Sc6OsTe2 is a metal ($E_g$ = 0 eV).

CdSc2S4 possesses a bandgap of 2.3 eV.